Gap
- tantalum monophosphide: 0 eV
- tantalum(IV) selenide: 0 eV
- BaSrTa2(NO2)2: 1.95 eV
- TaGeSi: 0 eV
- lithium tantalate: 4.7 eV
- yttrium orthotantalate: 5.1 eV